What is the band gap of yttrium monosilicide? It has none, as it is a metal. Si2Sb2Te5 has a band gap of 0.62 eV. SiSn2S4 is a semiconductor. Its band gap is 2.0 eV. Pentamolybdenum trisilicide is a metal, with no band gap. CsYSiS4 (Eg = 3.8 eV) is a wide-gap material. Another example is Mg2Ge0.4Si0.6, with a band gap of about 0.75 eV. Iron disilicide (FeSi2) (Eg = 0.85 eV) is a semiconductor. Going from BaGa2SiS6 to BaMg3SiN4, the band gap rises from 3.75 eV to 4.0 eV. For LaRu2Si2, the band gap is zero.